Forbidden gap
- MgCu2O3: 1.0 eV
- magnesium tungsten oxide (MgWO4): 4.06 eV
- Cs2MgSn3Se8: 1.92 eV
- Cd0.56Mg0.44Se: 2.7 eV